| Crystal | Forbidden gap (eV) |
|---|---|
| C2RhU2 | 0 |
| Pb2Rh | 0 |